Measured properties

formula & method & value [1/GPa] \\
\hline
Zn (P63/mmc, 300 K): Initial logarithmic pressure slope d(ln ν)/dP, at P = 0, of the Raman-active E2g zone-centre optical phonon of hcp Zn (71.1 cm-1 at ambient pressure), from a fit to data up to 58 GPa at 300 K; positive means the mode stiffens under compression & experiment & 0.05315 \\